Laboratory data

## MgAl2O4 (Fd-3m, powder, spinel)
Experimental results
unit cell: a = 8.084 Å

## ThTe2I2 (C2/m)
Experimental results
unit cell: 39.44 Å³ per atom

## Nd2Fe2Se2O3 (I4/mmm, powder)
Experimental results
unit cell: c = 18.441 Å

## Cs3MgH5 (P4/ncc)
Experimental results
unit cell: a = 8.424 Å, c = 12.728 Å, 25.09 Å³ per atom

## B3H20C3N3 (P21/c, 143 K)
Experimental results
unit cell: 8.45 Å³ per atom

## NH11CuC5O7S (P21, 293 K)
Experimental results
unit cell: 9.38 Å³ per atom

## TbNiAl (P-62m, polycrystal, 300 K)
Experimental results
unit cell: a = 6.995 Å, c = 3.876 Å

## MnNb3O6 (Immm, 298 K)
Experimental results
unit cell: a = 6.534 Å, b = 7.106 Å, c = 10.142 Å, 11.77 Å³ per atom

## Co2SiO4 (Pnma)
Experimental results
unit cell: a = 10.302 Å, b = 6.003 Å, c = 4.782 Å, 10.56 Å³ per atom

## RbUAgSe3 (Cmcm, 153 K)
Experimental results
unit cell: a = 4.206 Å, b = 14.919 Å, c = 10.814 Å, 28.27 Å³ per atom

## Pd0.93241Ag0.06759 (Fm-3m, film)
Experimental results
unit cell: a = 3.906 Å

## FeAsS (P21/c, 298 K)
Experimental results
unit cell: a = 5.761 Å, b = 5.684 Å, c = 5.767 Å